Task: give the experimental result for NbO2 (I41/a, elastic, 295 K).
Answer: Debye temperature 591 K

Q: What Debye temperature has been measured for Sb2Te3 (R-3m)?
A: 160 K.

Task: give the experimental result for CrAgSe2 (R3m, polycrystal, elastic).
Answer: Debye temperature 172 K

Q: What Debye temperature has been measured for ZnSe (F-43m, calorimetric)?
A: 271 K.

Task: give the experimental result for CdTe (F-43m, calorimetric).
Answer: Debye temperature 161 K

Q: What Debye temperature has been measured for Sr2CuTe0.8W0.2O6 (I4/m, calorimetric)?
A: 390 K.

Q: What Debye temperature has been measured for CdSe (P63mc)?
A: 182 K.

Q: What Debye temperature has been measured for Fe0.71Ni0.29 (Fm-3m, elastic, 298 K)?
A: 405.4 K.

Q: What Debye temperature has been measured for Fe0.997Ni1.003 (Fm-3m, elastic)?
A: 419 K.

Q: What Debye temperature has been measured for SrCuSb (P63/mmc, polycrystal, elastic)?
A: 279 K.

Q: What Debye temperature has been measured for Rh17S15 (Pm-3m, cubic Pm-3m, calorimetric)?
A: 456 K.

Q: What Debye temperature has been measured for Fe (Im-3m)?
A: 477 K.

Q: What Debye temperature has been measured for NbB2 (P6/mmm, polycrystal, calorimetric)?
A: 846 K.

Q: What Debye temperature has been measured for Sr2CuTe0.1W0.9O6 (I4/m, calorimetric)?
A: 353 K.

Q: What Debye temperature has been measured for RuIn3 (P42/mnm, calorimetric)?
A: 258 K.

Task: give the experimental result for Ca (Fm-3m, calorimetric).
Answer: Debye temperature 250 K